Measured properties

In the laboratory, ScAl3 (Pm-3m, polycrystal) shows a Young's modulus of 164.2 GPa.

In the laboratory, ZrC0.94 (Fm-3m) shows a Young's modulus of 407 GPa.

According to lab measurements, Nd (P63/mmc, 4-layer polytype) has a Young's modulus of 41.4 GPa.

In the laboratory, EuAgSb (P63/mmc, ceramic, hexagonal, Ag site fully occupied) shows a Young's modulus of 75.5 GPa.

In the laboratory, BN (F-43m) shows a Young's modulus of 909 GPa.

In the laboratory, Ag2Se0.95S0.05 (P212121) shows a Young's modulus of 35.2 GPa.

In the laboratory, Ir (Fm-3m) shows a Young's modulus of 528 GPa.

In the laboratory, Ti0.9Hf0.1N (Fm-3m, film) shows a Young's modulus of 397 GPa.

According to lab measurements, Mg2SiO4 (Pnma, 296 K) has a Young's modulus of 198 GPa.

According to lab measurements, Sm2SrAl2O7 (I4/mmm, polycrystal, 94.8% dense) has a Young's modulus of 252.3 GPa.